What is the band gap of lithium aluminum selenide? It is 3.6 eV. The valence and conduction bands of CuAuSe4 are separated by approximately 0.52 eV.